NaSb is a semiconductor whose forbidden gap is around 0.82 eV. Cs2Sb2Sn3S10 has a forbidden gap of about 2.34 eV. How wide is the forbidden gap in antimony sulfobromide? It's 2.22 eV. AgSb0.3Bi2.7S5 has a forbidden gap of 0.6 eV. Gd4GaSbS9 is known to have a forbidden gap of 2.41 eV. The forbidden gap of Ti3Sb is 0 eV, as it is metallic. The forbidden gap in platinum diantimonide (PtSb2) amounts to 0.1 eV. Consider Cs3Sb1.48Bi0.52Cl9, which has a forbidden gap of around 2.83 eV. Take the forbidden gap of PbSbO2I to be approximately 2.48 eV. Zinc monoantimonide's forbidden gap is about 0.56 eV.